Experimental results

In the laboratory, LiSO3F (C2/m) shows a unit cell of 13.50 Å³ per atom.

In the laboratory, VAuS2 (P63/mmc) shows a unit cell of a = 3.195 Å, c = 14.919 Å, 16.49 Å³ per atom.

According to lab measurements, NiFe3N (Pm-3m, film, 20 nm) has a unit cell of a = 3.79 Å.

In the laboratory, Co1.52Mn1.48Ga (F-43m) shows a unit cell of a = 5.812 Å.

According to lab measurements, C5H8O3 (C2/c, 100 K) has a unit cell of a = 11.321 Å, b = 6.851 Å, c = 7.316 Å.

According to lab measurements, Rb3Ti3P5O20 (Pca21, orthorhombic, 296.15 K) has a unit cell of a = 18.297 Å, b = 6.304 Å, c = 14.794 Å.

According to lab measurements, LuFeO3 (Pnma) has a unit cell of a = 5.547 Å, b = 7.565 Å, c = 5.213 Å, 10.94 Å³ per atom.

In the laboratory, La21Fe8Sb7C12 (Fm-3m, 293 K) shows a unit cell of a = 16.41 Å, 23.02 Å³ per atom.

In the laboratory, BaH5BrO3 (P4/nmm) shows a unit cell of a = 4.557 Å, c = 11.718 Å, 12.17 Å³ per atom.

According to lab measurements, Zn10.03Co2.84 (I-43m, 293 K) has a unit cell of a = 8.882 Å.

In the laboratory, Na8Ga2O7 (P21/c) shows a unit cell of 13.38 Å³ per atom.

In the laboratory, CsFe2As2 (I4/mmm) shows a unit cell of c = 15.1 Å.

According to lab measurements, Sb7Pd20 (R-3) has a unit cell of a = 11.734 Å, c = 11.021 Å, 16.22 Å³ per atom.

In the laboratory, GdRh (Pm-3m) shows a unit cell of a = 3.435 Å, 20.27 Å³ per atom.

According to lab measurements, LiZnSb (P63mc, film, 24 nm) has a unit cell of a = 4.43 Å.

According to lab measurements, Rb0.97Ni0.97V1.03F6 (Fd-3m, 301 K) has a unit cell of a = 10.254 Å.